Band gap
- CeO₂: 3.2 eV
- CeGa₂: 0 eV
- CeAl₂Ga₂: 0 eV
- CeIn₂Ni₉: 0 eV
- CePtIn: 0 eV
- CeFe₄P₁₂: 0.13 eV
- K₂Ce(PO₄)₂: 2.46 eV
- CePd₂In: 0 eV
- CeNiSi₂: 0 eV
- CeMg₃: 0 eV